Experimental results

composition & method & value [Sr fraction x in Pb1-xSrxTiO3] \\
\hline
SrTiO3 (Pm-3m, film): Sr fraction x in Pb1-xSrxTiO3 at the room-temperature boundary between the cubic and the ferroelectric tetragonal phase; SrTiO3 turns tetragonal when more than about 42% of its Sr is replaced by Pb & experiment & 0.58 \\